What is the band gap of PbVO₂(SeO₃)F? It is 2.69 eV.

V₃Pd has no band gap: it is a metal.

The band gap is 3.1 eV in caesium metavanadate (CsVO₃), against 2.05 eV in zirconium vanadate (ZrV₂O₇).